The accepted value for the band gap of CsHfCuS₃ is about 1.7 eV. Take the band gap of La₄FeSb₂S₁₀ to be 1.0 eV. AsSBr is characterized by a band gap of approximately 2.5 eV. What is the band gap of Hg₃S₂Cl₂? It is 2.56 eV.